How wide is the band gap in LaOBr? It's approximately 5.35 eV. Bi₂BrIO₂ is a semiconductor. Its band gap is approximately 1.86 eV. CsPb2Cl3.57Br1.43 has a 4.1 eV band gap. CsPbBr1.5Cl1.5 is characterized by a band gap of 2.72 eV. It takes around 3.4 eV to lift an electron across the band gap of CsPb₂Br₅. CuAlBr₄ exhibits a band gap of 4.39 eV.